CsPbBr1.5Cl1.5
Band gap: 2.72 eV

C₁₆H₂₂Cl₆F₂N₂Sn
Band gap: 4.24 eV

samarium oxychloride
Band gap: 4.74 eV

Cs2SnCl4.25Br1.75
Band gap: 3.77 eV